How wide is the band gap in Ba2LaBiO6? It's about 1.6 eV.

What is the band gap of BaF2? It is approximately 10.59 eV.

Ba2Cr4GeSe10 and LiBa2InS4 have band gaps of 0.64 and 3.05 eV, respectively.

The valence and conduction bands of Ba3In2Cu2Se2O5 are separated by 1.32 eV.

BaPt2Sb2 has a band gap of 0 eV. It is a metal.

For Ba0.999Eu0.001ClI, $E_g$ = 6.26 eV.

The band gap is 3.1 eV in Ba1.724H2.447Cl, against 2.47 eV in Li2BaSiSe4.

Ba5Nb4O15 is known to have a band gap of 3.8 eV.